Table 6. Band gap of some solids
Material	$E_g$ (eV)
WO3	2.7
Pb2WO5 (C2/m)	3.9
Bi2W2O9	3.0
Al0.2Ga1.8O3	4.79
CuNb3O8	1.3
Ag2ZrF2(SeO3)2	3.12